Measured properties

| compound | value [Zn mole fraction], lab-measured |
|---|---|
| ZnSe (F-43m): Zn fraction x in zinc blende Hg1-xZnxSe at which the band gap passes through zero at low temperature (about 94% of the Zn replaced by Hg): an inverted-band semimetal with less Zn, a semiconductor with more | 0.06 |